| Material | Band gap (eV) |
|---|---|
| Mo0.91W0.09Te2 | 0.98 |
| KMnCuTe2 | 0.95 |
| CuGaSe0.75Te1.25 | 1.44 |
| MgZn3Te4 | 2.4 |
| Te | 0.33 |
| CuTlTe2 | 0.9 |